Calcium niobium oxynitride is a semiconductor. Its band gap is 2.0 eV. Calcium diphosphate has a 8.3 eV band gap. The band gap of CaCd2P2 is 1.58 eV. For CaMnGe2O6, $E_g$ = 3.44 eV.